Reported measurements

formula, source, value [K/GPa]
"ZnAu (Pm-3m): Pressure slope dT_M/dp of the martensitic transition temperature of stoichiometric AuZn (cubic B2 to rhombohedral on cooling, T_M = 64 K at ambient pressure), in the linear low-pressure regime of a fit to data up to nearly 3 GPa; negative means that pressure lowers T_M", measured, -11.7
"NbO2 (P42/mnm): Fall per GPa of applied pressure in the Nb-Nb pairing (metal-semiconductor) transition temperature, below which metallic rutile NbO2 distorts to the I41/a phase; positive means the temperature falls, from 1067 K at ambient pressure", measured, 16